ZrN (Fm-3m, 1873 K): Solubility limit of oxygen on the nitrogen site of rock-salt ZrN at 1600 C: the largest x in single-phase ZrN1-xOx, taking both sublattices as full (a phase boundary, not an energy) by measurement -> value 0.35 x in ZrN1-xOx